Holmium nickel borocarbide has no forbidden gap: it is a metal. The forbidden gap in NaB3P2S10 amounts to about 3.42 eV. How wide is the forbidden gap in Sr2Co(BO3)2? It's around 3.5 eV. The accepted value for the forbidden gap of B (β-rhombohedral) is 1.56 eV. LuOs3B2 is metallic, so its forbidden gap is 0 eV. Boric oxide (B2O3) is an insulator whose forbidden gap is about 9.0 eV.